KVO₃ is a wide-gap material with a band gap of 3.1 eV.

Zn₂Te₃O₈ has a 3.75 eV band gap.

For Co(IO₃)₂, the band gap is 3.7 eV.

Pb₂VO₂(SeO₃)₂Cl is known to have a band gap of 2.41 eV.